Uranium(III) nitride (UN) is metallic, so its forbidden gap is 0 eV.

Another example is C14H14N2O2, with a forbidden gap of 2.5 eV.

Indium mononitride (InN) and manganese carbodiimide have forbidden gaps of 0.7 and 3.4 eV, respectively.

The forbidden gap of lithium aluminum nitride is 4.4 eV.

C4H8N2O3 is a wide-gap material whose forbidden gap is approximately 4.95 eV.

For SrLiAl3N4, the forbidden gap is 4.7 eV.

Lanthanum tungsten nitride is known to have a forbidden gap of approximately 1.2 eV.

Ba3Si6O12N2 has a forbidden gap of around 5.25 eV.

How wide is the forbidden gap in Li0.2Zn0.8Ge1.2Ga0.8N3? It's 3.16 eV.